According to lab measurements, C10H22CrN2NaO12 (Pc, 297 K) has a unit cell of 9.42 Å³ per atom. According to lab measurements, CaMn6.8Co0.2O12 (Im-3, 295 K) has a unit cell of a = 7.365 Å. According to lab measurements, K2SeS2O6 (P21/c) has a unit cell of 18.40 Å³ per atom. In the laboratory, TaSe3 (P21/m) shows a unit cell of b = 3.494 Å. According to lab measurements, Al0.85In0.15N (P63mc, film) has a unit cell of a = 3.16 Å. In the laboratory, DyFe10V2 (I4/mmm) shows a unit cell of a = 8.478 Å, c = 4.761 Å. In the laboratory, La2Fe2S2O3 (I4/mmm, powder) shows a unit cell of a = 4.042 Å, c = 17.929 Å. According to lab measurements, Yb2FeS4 (Fd-3m) has a unit cell of a = 10.838 Å, 22.73 Å³ per atom. According to lab measurements, Mn3Ga (P63/mmc) has a unit cell of a = 5.391 Å, c = 4.348 Å. According to lab measurements, YNi4Si (P6/mmm, powder, hexagonal CaCu5-type, 300 K) has a unit cell of a = 4.887 Å, c = 3.965 Å. According to lab measurements, HfZrC1.92 (Fm-3m) has a unit cell of a = 4.67 Å. In the laboratory, RbC(N2O)2 (C2/c, 153 K) shows a unit cell of a = 9.106 Å, b = 11.496 Å, c = 9.11 Å. According to lab measurements, C7H8N6O2S (P-1, 296 K) has a unit cell of 10.57 Å³ per atom. In the laboratory, UBN (Cmcm) shows a unit cell of a = 3.585 Å, b = 11.827 Å, c = 3.325 Å, 11.75 Å³ per atom. In the laboratory, C8H24Br3N4O4Pd (C2, 153 K) shows a unit cell of 9.45 Å³ per atom. In the laboratory, NiGa2S4 (P-3m1, trigonal layered) shows a unit cell of a = 3.624 Å, c = 11.996 Å. According to lab measurements, FeGa3 (P42/mnm, powder, 295 K) has a unit cell of a = 6.265 Å, c = 6.559 Å. According to lab measurements, Bi5Ti3FeO15 (Cmc21) has a unit cell of a = 41.232 Å, b = 5.439 Å, c = 5.466 Å. According to lab measurements, C7NF5 (Cmce, 180 K) has a unit cell of a = 7.686 Å, b = 9.518 Å, c = 18.348 Å, 12.91 Å³ per atom. According to lab measurements, GdTaO4 (P2/c) has a unit cell of a = 5.17 Å. In the laboratory, La3Re2O10 (C2/m) shows a unit cell of 13.31 Å³ per atom. According to lab measurements, LaAu4Cd2 (I4/mmm, powder) has a unit cell of a = 7.167 Å. According to lab measurements, Nb0.8Ti0.2S2 (R3m, 3-layer polytype) has a unit cell of a = 3.328 Å, c = 17.861 Å. According to lab measurements, Sr11Ge4N6 (P4/nbm, 173 K) has a unit cell of a = 7.278 Å, c = 18.681 Å, 23.56 Å³ per atom. In the laboratory, Y0.98LuBi0.02V2O8 (I41/amd) shows a unit cell of a = 7.069 Å, c = 6.26 Å. According to lab measurements, FeSc2S4 (Fd-3m, normal cubic spinel, 300 K) has a unit cell of a = 10.519 Å. In the laboratory, HoIr2Si2 (I4/mmm, ThCr2Si2-type tetragonal, 173 K) shows a unit cell of a = 4.048 Å, c = 9.884 Å. In the laboratory, MgWO4 (P2/c) shows a unit cell of a = 4.689 Å, b = 5.675 Å, c = 4.929 Å. According to lab measurements, Fe2O3 (Pna21, nanostructure, 10 K) has a unit cell of a = 5.085 Å, b = 8.774 Å, c = 9.468 Å. According to lab measurements, AgBiSe1.2S0.4Te0.4 (Fm-3m, 295 K) has a unit cell of a = 5.869 Å. According to lab measurements, NaGaSi2O6 (C2/c, 190 K) has a unit cell of 10.41 Å³ per atom. According to lab measurements, CuIrPtSe4 (Fd-3m) has a unit cell of a = 10.386 Å.